Measured properties

NbC (Fm-3m, polycrystal, 2173 K): Approximate solubility limit of MoC1-x in rock-salt NbC at 1900 °C, with Mo replacing Nb in a carbon-deficient monocarbide (a phase boundary, not an energy) by measurement -> value 83 mol% MoC1-x